| Compound | Eg (eV) |
|---|---|
| CdHgC₄(SN)₄ | 3.27 |
| Cd₄SiS₆ | 2.75 |
| Cd0.97Be0.03Te | 1.61 |
| Cu2CdGeS1.6Se2.4 | 1.61 |
| ZnCd₃O₄ | 2.8 |
| Ce₂Te₃ | 1.2 |